Cesium europium tribromide (CsEuBr₃) possesses a bandgap of 2.9 eV. Cs₂LiVO₄'s bandgap is 3.7 eV. The bandgap of cesium bismuthide (Cs₃Bi) is about 0.5 eV. CsPb2Cl0.93Br4.07 possesses a bandgap of around 3.88 eV. For CsYbZnS₃, Eg = 2.61 eV. Another example is caesium hexachloroplatinate, with a bandgap of approximately 2.16 eV. For CsHgSbSe₃, Eg = 1.65 eV. What is the bandgap of CsCa₂Nb₃O₁₀? It is around 3.65 eV. Consider CsCdAuS₂, which has a bandgap of approximately 3.06 eV. CsHfCuSe₃ (Eg = 1.2 eV) is a semiconductor.